The bandgap is 0 eV for U2SnRh2, 2.6 eV for Hg3Te2UCl6, 0 eV for uranium rhodium germanide (URhGe), 0 eV for UNi2Ga, 0 eV for UCo2, 0 eV for uranium tetraboride (UB4), 0 eV for uranium nitride (UN), 0 eV for UAsSe, 0 eV for UCo2Zn20 and 0 eV for UIrGe.